Measured properties

## Fe2GeO4 (Fd-3m): Lower Néel temperature of GeFe2O4 from specific heat: first-order onset of a second antiferromagnetic order, which locks to the commensurate propagation vector (2/3, 2/3, 0) on further cooling
Lab-measured results
value: 7.9 K